Experimental results

Experiment gives Nb3Sn (Pm-3n, 300 K) an elastic constant C44 of 41 GPa. Experiment gives YZn (Pm-3m) an elastic constant C44 of 47 GPa. Experiment gives Mg (P63/mmc, 300 K) an elastic constant C44 of 16 GPa. Experiment gives Fe2CoO4 (Fd-3m) an elastic constant C44 of 85 GPa. Experiment gives U (Cmcm, 300 K) an elastic constant C44 of 124 GPa. Experiments find that LiYF4 (I41/a) has an elastic constant C44 of 41 GPa. Experiments find that Mg2Si (Fm-3m) has an elastic constant C44 of 46 GPa. Experiment gives NaBrO3 (P213, 77 K) an elastic constant C44 of 16 GPa.